For nickel (Ni), the bandgap is zero. SrNi2P2 is a metallic conductor, and has no bandgap. Nickel antimonide sulfide (NiSbS) is a metal, with no bandgap. RbNi2Se2 has a bandgap of 0 eV. It is a metal.